| Crystal | Eg (eV) |
|---|---|
| CuY3GeS7 | 2.12 |
| SrCuSF | 3.1 |